For lithium thiogallate, E_g = 4.15 eV. The forbidden gap of Sm₂Mn₃Sb₄S₁₂ is 1.5 eV. Mo₆I₂S₆ has a forbidden gap of 0 eV. It is a metal. Ba₂AlSbS₅ is characterized by a forbidden gap of about 2.57 eV. How wide is the forbidden gap in Zn₃GaInS₆? It's 3.26 eV. For K₂TiCu₂S₄, the forbidden gap is 2.04 eV.